Measured properties

Experiment gives Ti (P63/mmc, polycrystal) a transverse speed of sound of 3.19 km/s.
Experiments find that Mo (Im-3m, polycrystal, 295 K) has a transverse speed of sound of 3.35 km/s.
Experiment gives Fe (Im-3m, polycrystal) a transverse speed of sound of 3.26 km/s.
Experiments find that MgSiO3 (Pnma, polycrystal) has a transverse speed of sound of 6.49 km/s.
Experiments find that SiO2 (P3221, from the elastic constants, on a single crystal) has a transverse speed of sound of 4.05 km/s.
Experiment gives SrCuSb (P63/mmc, polycrystal, 295 K) a transverse speed of sound of 2.5 km/s.
Experiments find that Cu2CoSnSe4 (I-42m, ceramic, 97% dense, stannite, 300 K) has a transverse speed of sound of 1.991 km/s.
Experiments find that Al2SiO5 (Pnnm) has a transverse speed of sound of 5.65 km/s.
Experiments find that Mg2Si0.44Sn0.55Bi0.01 (Fm-3m, 295 K) has a transverse speed of sound of 3.514 km/s.
Experiments find that Cu2Ga0.07Ge0.93Se3 (Imm2, 295 K) has a transverse speed of sound of 1.95 km/s.
Experiment gives Be (P63/mmc, polycrystal, 295 K) a transverse speed of sound of 8.88 km/s.
Experiments find that CaZn2Sb2 (P-3m1, on a polycrystal) has a transverse speed of sound of 2.09 km/s.
Experiment gives Gd (P63/mmc) a transverse speed of sound of 1.69 km/s.
Experiment gives Sr3GaSb3 (P21/c, polycrystal, 98% dense, 300 K) a transverse speed of sound of 2.13 km/s.
Experiment gives Cu2Ga0.05Ge0.95Se3 (Imm2, 295 K) a transverse speed of sound of 2.09 km/s.
Experiments find that CuGaTe2 (I-42d, polycrystal) has a transverse speed of sound of 2.115 km/s.